DyMo6S8 has no bandgap: it is a metal.

DyMo6Se8 is a metallic conductor, and has no bandgap.

For Dy4O4Se3, E_g = 1.32 eV.

Cu2Lu is a metallic conductor, and has no bandgap.

CuAl0.5Ga0.5Se2 is a semiconductor whose bandgap is approximately 2.21 eV.

The bandgap of Mg2Cu is 0 eV, as it is metallic.

How wide is the bandgap in CuBi2O4? It's approximately 1.75 eV.

CuGa0.95In0.05Se2 has a bandgap of 1.65 eV.

Going from RbHfCuSe3 to Cu0.88Ga0.815Ge0.17S2, the bandgap rises from 1.2 eV to 2.15 eV.